Cu2ZnSnSe4 has a 1.0 eV band gap. Zn2TiO4 (E_g = 3.44 eV) is a wide-gap material. It takes around 1.15 eV to lift an electron across the band gap of ZnGeAs2. ZnDy2S4's band gap is 3.1 eV. Consider ZnS0.7O0.3, which has a band gap of around 3.1 eV. The accepted value for the band gap of Cu2ZnSnS0.92Se3.08 is approximately 1.19 eV. The conduction band of Zn0.4Mg0.6WO4 lies approximately 4.76 eV above its valence band. Zn4B6O13's band gap is about 5.8 eV. Zn2In2O5 is a semiconductor whose band gap is about 2.9 eV. Consider Na2ZnSe2, which has a band gap of 2.9 eV.